The conduction band of Cs₂FeAgCl₆ lies 1.55 eV above its valence band. The band gap of KAgTeS₃ is around 2.4 eV.